Laboratory data

| compound | value [J/g], measured |
|---|---|
| Pu (P21/m): Heat absorbed when gamma-Pu turns to fcc delta-Pu on heating at 323 degC; only the last of the three steps from monoclinic (P21/m) alpha-Pu to fcc (positive is endothermic) | 2.35 |
| Pu (P21/m): Heat absorbed when beta-Pu turns to gamma-Pu on heating at 214 degC; only the second of the three steps from monoclinic (P21/m) alpha-Pu to fcc delta-Pu, and of the five to bcc epsilon-Pu (positive is endothermic) | 2.18 |
| VO2 (P21/c, powder, monoclinic M1 to rutile R, 341 K): M1 to R transition, integrated DSC peak enthalpy per gram | 57.7 |
| Ti (P6/mmm, polycrystal): Heat of the irreversible omega-to-alpha (hcp) transition of omega-phase Ti with 50.4 at.% Zr, on heating at atmospheric pressure (425-470 degC); a magnitude, as the source does not say whether heat is released or absorbed | 2.8 |